- YAl2.997Cr0.003B4O12 (R32, 300 K): unit cell (lab-measured) c = 7.231 Å
- TiO (C2/m, polycrystal): unit cell (lab-measured) c = 5.862 Å
- Ce3Cd2As6 (C2/m, 293 K): unit cell (lab-measured) 23.97 Å³ per atom
- InGaZnO4 (R-3m): unit cell (lab-measured) a = 3.299 Å, c = 26.101 Å
- Sr2GaSbO6 (I4/m, powder, B-site ordered tetragonal double perovskite, 300 K): unit cell (lab-measured) a = 5.54 Å, c = 7.9 Å
- PuRu3C (Pm-3m, polycrystal): unit cell (lab-measured) a = 4.136 Å
- CePdSi3 (I4mm): unit cell (lab-measured) a = 4.33 Å, c = 9.631 Å
- NdAl3Pb2O8 (Pn-3m): unit cell (lab-measured) a = 9.514 Å, 15.38 Å³ per atom
- GdCoIn5 (P4/mmm): unit cell (lab-measured) c = 7.469 Å
- Er4InNi2Ge4 (C2/m, 293 K): unit cell (lab-measured) 19.34 Å³ per atom
- Tl7Ag36Te22 (Fm-3m): unit cell (lab-measured) a = 18.731 Å, 25.28 Å³ per atom
- Mn5Si3 (Ama2, orthorhombic AF1 phase, 10 K): unit cell (lab-measured) a = 6.88 Å, b = 11.91 Å, c = 4.81 Å
- RbNb4Cl11 (Pmma): unit cell (lab-measured) a = 16.211 Å, b = 6.902 Å, c = 6.579 Å, 23.01 Å³ per atom
- CePtAl3 (I4mm): unit cell (lab-measured) c = 10.667 Å
- Lu4NiMg (F-43m): unit cell (lab-measured) a = 13.367 Å
- Gd2CuS2O12 (P21/c, 293 K): unit cell (lab-measured) 13.33 Å³ per atom